For InAs0.4Sb0.6, the band gap is 0.1 eV. K₃Ta₂AsS₁₁ has a 2.21 eV band gap. CrFeAs is a metal, with no band gap. As0.41P0.59 is characterized by a band gap of around 0.19 eV. For KSnAs, $E_g$ = 0.65 eV. Zn₃As₂ is a semiconductor with a band gap of 0.93 eV. LaZnAsO exhibits a band gap of 1.5 eV. It takes around 0.23 eV to lift an electron across the band gap of Cd3As1.32P0.68. GaAs0.5Sb0.5 exhibits a band gap of 0.81 eV. PrRu₄As₁₂ is metallic, so its band gap is 0 eV.